It takes 0.11 eV to lift an electron across the band gap of Pb0.83Sn0.17Se.

Consider Sn2SbS1.5Se0.5I3, which has a band gap of 1.55 eV.

NbAgSe2O7 (E_g = 3.12 eV) is a wide-gap material.

CuSSe has a band gap of 0 eV. It is a metal.

Going from Ba(CuSe)2 to lead selenohypodiphosphate, the band gap rises from 1.63 eV to 1.88 eV.

Take the band gap of Nb3Se5Cl7 to be 1.49 eV.

Sr2Sb2Se3O2 has a band gap of 1.72 eV.

SrCdSnSe4 is a semiconductor whose band gap is 1.54 eV.

For InCuSeS, E_g = 1.2 eV.